composition, source, value [GHz]
"BN (R3m, 3-layer polytype): Zero-field splitting (approximate) between the m_s = 0 and m_s = ±1 sublevels of the spin-triplet ground state of the negatively charged boron vacancy in rhombohedral BN", experimental, 3.45